Li4WO5 is a wide-gap material whose band gap is approximately 4.0 eV.

Lithium gallate (LiGaO2) has a band gap of about 5.6 eV.

For Li2TeS3, the band gap is about 1.95 eV.

LaRhP has a band gap of 0 eV. It is a metal.

LaN5Si3 is a wide-gap material with a band gap of 4.5 eV.

Eg(lanthanum sulfofluoride (LaSF)) = 2.8 eV.

LaTaO2N is a semiconductor with a band gap of around 1.9 eV.

For lanthanum monotelluride, the band gap is zero.

LaMg3 has a band gap of 0 eV. It is a metal.

LaFe4Sb12 is metallic, so its band gap is 0 eV.